The band gap is 1.49 eV for Ba2CoO2Ag2Se2, 2.19 eV for Ca2FeClO3, 2.96 eV for V2Zn3O8 and 5.16 eV for Ca5(PO4)2(SiO4).